Laboratory data

[measured] SnO (P4/nmm, polycrystal, elastic): Debye temperature = 335 K
[measured] NbRuB (Pmma, from the low-temperature heat capacity): Debye temperature = 468 K
[measured] CeIr3 (R-3m, polycrystal, calorimetric): Debye temperature = 142 K
[measured] LaPdIn (P-62m, ceramic, hexagonal ZrNiAl-type, calorimetric): Debye temperature = 195 K
[measured] Ni0.85V2Se4 (C2/m, monoclinic Cr3S4 type (defect NiAs), calorimetric): Debye temperature = 252.9 K
[measured] SnSe (Pnma, orthorhombic Pnma, calorimetric): Debye temperature = 206 K
[measured] Fe81.3Ga18.7 (Im-3m, elastic): Debye temperature = 396 K
[measured] KCl (Fm-3m, elastic): Debye temperature = 234 K
[measured] LuNiC2 (Cm, monoclinic CDW superstructure, calorimetric): Debye temperature = 500 K
[measured] SrSn4 (Cmcm, roughly, from the low-temperature heat capacity, on a single crystal): Debye temperature = 170 K
[measured] CuInS2 (I-42d, calorimetric): Debye temperature = 273 K
[measured] Al2SiO5 (Pnnm, calorimetric): Debye temperature = 855 K
[measured] CuTe2 (Pa-3, calorimetric): Debye temperature = 210 K
[measured] LuPtBi (F-43m, cubic half-Heusler, calorimetric): Debye temperature = 190 K
[measured] NaBr (Fm-3m, from elastic constants at 4.2 K): Debye temperature = 225 K
[measured] BiBrO (P4/nmm, calorimetric): Debye temperature = 168 K
[measured] CrSBr (Pmmn, calorimetric): Debye temperature = 245 K
[measured] AlN (P63mc, elastic): Debye temperature = 966 K
[measured] ThIr (Cmcm, from the heat capacity): Debye temperature = 177 K
[measured] Zr2Ni0.6Fe0.4 (I4/mcm, calorimetric): Debye temperature = 232 K
[measured] BaAgBi (P63/mmc, calorimetric): Debye temperature = 173 K
[measured] BaCu2SnS4 (P3121, from the low-temperature heat capacity, on a polycrystal): Debye temperature = 275 K
[measured] Re3B (Cmcm, orthorhombic Re3B, centrosymmetric, calorimetric): Debye temperature = 390 K
[measured] Nb3Ir (Pm-3n, polycrystal, calorimetric): Debye temperature = 409 K